Experimental results

| compound | value [at.%], experimental |
|---|---|
| TiAl2 (I41/amd, 723 K): Solid solubility limit of Zn in TiAl2 at 723 K: the greatest Zn content, in atomic percent, that the TiAl2 phase holds in equilibrated Zn-Al-Ti alloys | 3.2 |
| TiAl2 (I41/amd, polycrystal): Solubility limit of Ge in TiAl2 at 1000 °C on the Al-rich side, in equilibrium with TiAl3 and Ti5Ge3, as Ge's share of all atoms (a second alloy gave 0.83 at.%) | 1 |